Cu2CdGeS2.4Se1.6 has a forbidden gap of 1.75 eV. The valence and conduction bands of K2Au2SnS4 are separated by 2.78 eV. Another example is Li2ZnSiS4, with a forbidden gap of approximately 3.9 eV. Take the forbidden gap of Cu3LuS3 to be 1.5 eV.